Reported measurements

Al2O3 (R-3c, polycrystal, 295 K): Pressure derivative dG/dP of the isotropic shear modulus at zero pressure and room temperature, from sound speeds up to 10 GPa (G0 = 162 GPa); positive means stiffening under pressure by measurement -> value 1.9 1
As (R-3m, powder): Relative volume V/V0 (compressed over ambient-pressure volume) of rhombohedral (A7) arsenic at 25 GPa, where it transforms to simple cubic by measurement -> value 0.772 1
Te2Br (Pnma, 293 K): Fraction of the Br site with the shorter Te-halogen bonds (Br1) occupied by Cl in Te2Br0.76Cl0.24; the fraction on the other Br site (Br2) is 0.215 by measurement -> value 0.273 1
Ni (Fm-3m): Pressure derivative of the bulk modulus K0' = dK/dP at zero pressure (positive: stiffens under pressure), from a Vinet fit to the room-temperature volume of fcc Ni over 0-156 GPa, with V0 = 10.940 A^3/atom and K0 = 176.7 GPa by measurement -> value 5.23 1
TiN (Fm-3m): Mode Grüneisen parameter, -dln(frequency)/dln(volume), of the Raman band assigned to transverse acoustic (TA) phonons, on compression up to about 60 GPa (positive: frequency rises with pressure); uncertainty 0.17 by measurement -> value 1.66 1
SrClF (P4/nmm, in the basal plane, 77 K): EPR g factor (magnetic moment in Bohr magnetons per unit spin), field perpendicular to c, of a trace O- impurity ion in X-irradiated SrFCl at 77 K. This ion sits on a Cl site, not an F site; O- on an F site was not reproducibly found. The free-electron value is 2.0023 by measurement -> value 2.0602 1
Sb (R-3m): Positional parameter z of Sb at site 6c (0,0,z), hexagonal axes, under a hydrostatic pressure of 1.5 GPa; the value itself, with 0.25 the simple cubic limit by measurement -> value 0.2358 1
ZnTe (F-43m, powder, zinc blende (ZnTe-I)): B0', third-order Birch-Murnaghan fit by measurement -> value 3.7 1
Ga2S3 (Cc, powder, 295 K): Pressure derivative of the bulk modulus, dB/dP at zero pressure, from a third-order Birch-Murnaghan fit of volume against hydrostatic pressure (uncertainty 1; B0 = 47 GPa; positive means it stiffens on compression) by measurement -> value 5 1
SrTiO3 (Pm-3m, powder, 2.5 K): Field-induced magnetisation per Fe at 2.5 K in SrTiO3 with 2% of Ti replaced by Fe, as a fraction of the Brillouin curve of a free Fe3+ ion (J = 5/2); the sample shows no magnetic order at 2.5 K by measurement -> value 0.64 1
BaTiO3 (P4mm, 304 K): Peak relative permittivity, at the ferroelectric Curie point (304 K), of BaTiO3 ceramic with 32% of Ba replaced by Sr by measurement -> value 3737 1
Fe2O3 (R-3c, corundum type (alpha)): K', third-order Birch-Murnaghan with K0 = 199(8) GPa by measurement -> value 5.3 1
Se (R-3m, powder, 295 K): Pressure derivative B0' of the bulk modulus in a third-order Birch-Murnaghan fit to the volume of beta-Po-type Se against pressure at about 94-120 GPa (with V0 = 20.1 A^3 per atom and B0 = 83 GPa) by measurement -> value 3.77 1
CaCl2 (Pnnm): Mean spontaneous strain in the (001) plane, (e1 + e2)/2, of Pnnm CaCl2 relative to the tetragonal rutile structure (P42/mnm), from measurements extrapolated to 0 K (negative: Pnnm is smaller) by measurement -> value -0.006 1
Mg0.5Fe2.5O4 (Fd-3m, inverse spinel, 300 K): K' from third-order Birch-Murnaghan (KT0 = 189 GPa) by measurement -> value 3.7 1
SnO2 (P42/mnm): Mode Grüneisen parameter (B/ω)(dω/dP) of the A1g Raman mode near 636 cm-1 under hydrostatic pressure (positive: frequency rises under compression) by measurement -> value 1.73 1